With a band gap of approximately 2.05 eV, ScCuS2 is a semiconductor. For Cu2Sn3S7, the band gap is around 0.93 eV. Cu3Cd2In3S8 is a semiconductor whose band gap is 1.43 eV. For NaCu5S3, the band gap is around 0.49 eV. The conduction band of Cu6GeWSe8 lies approximately 1.59 eV above its valence band. CuTeI has a band gap of 1.4 eV.